How wide is the band gap in Li0.2Zn0.8Ge1.2Ga0.8N3? It's approximately 3.16 eV. BaTaO₂N is a semiconductor whose band gap is about 1.8 eV.